Rb₄Pb(PSe₄)₂ has a wider forbidden gap (2.22 eV) than CuPS₃ (2.2 eV). Take the forbidden gap of Na₆Pb₃(PS₄)₄ to be 2.7 eV. The forbidden gap of La₆Ni₆P₁₇ is 0 eV, as it is metallic.